CsZr0.5W1.5O6 possesses a gap of 3.5 eV.

Going from Sb4Br2O5 to CALGO (CaGdAlO4), the gap rises from 3.4 eV to 4.5 eV.

It takes about 3.15 eV to lift an electron across the gap of cadmium orthogermanate.